Measured properties

composition, source, value [eV per unit strain]
"GaP (P63mc, nanostructure, 4 K): Linear coefficient A of the energy of the 2.139 eV bound-exciton (alpha) photoluminescence line of wurtzite GaP under uniaxial strain e along the c axis (tension positive, up to 6%), in the fit E = E0 + A e + B e^2 with B = -25.5 eV. Negative means a redshift under tension. The line comes from a localized state about 50 meV below the band edge and does not follow the fundamental gap", experimental, -2.031
"CdSe (P63mc): Valence-band deformation potential D3 (= -C3) of wurtzite CdSe: change of the crystal-field splitting (px,py-like states above pz-like) per unit strain along c (ezz, which accompanies basal biaxial strain) at fixed a, tension positive", experimental, 4